Some typical values of the band gap are 2.65 eV for ZnHg3S2Cl4 and 1.05 eV for Cd4HgTe5.